Band gap
- NbB: 0 eV
- HoB₁₂: 0 eV
- Bi(BO₂)₃: 4.55 eV
- SnB₂O₃F₂: 5.1 eV